Table 1. Band gap of some solids
Material	Eg (eV)
NaBi(WO4)2	3.47
HoFe0.5Cr0.5O3	1.94
lutetium oxide	5.5
bismuthyl chloride	3.22
Sr0.93La0.07TiO3	3.15
LaGdCuO4	1.8
RbSc(SeO3)2	4.9
SrCu2O2	3.3
Cd0.5Ca0.5O	2.83
trivanadium pentoxide (V3O5)	0.62